It takes 0.35 eV to lift an electron across the band gap of potassium iron disulfide.

With a band gap of approximately 2.89 eV, Na0.3K0.7Ag2PS4 is a semiconductor.